The band gap in Rb4CuSb2Cl12 amounts to 0.9 eV.

Cs(SbS2)2 has a band gap of 2.05 eV.

BaRu4Sb12 is a metallic conductor, and has no band gap.

ErNi0.96Sb exhibits a band gap of around 0.1 eV.

The valence and conduction bands of Al0.2Ga0.8Sb are separated by about 0.94 eV.

The accepted value for the band gap of Ba2DySbO6 is 4.52 eV.